The band gap is 1.42 eV for CuGaSnSe₄, 2.43 eV for copper gallium sulfide, 3.2 eV for barium copper sulfur fluoride (BaCuSF), 1.2 eV for CuBi(PSe₃)₂, 0 eV for UAgCu₄, 1.75 eV for copper(I) nitride (Cu₃N), 3.0 eV for BaCuSeF, 2.2 eV for CuPS₃, 0.53 eV for copper iron disulfide (CuFeS₂) and 2.04 eV for Cu1.97Zn0.98Ge0.09Si0.93Se4.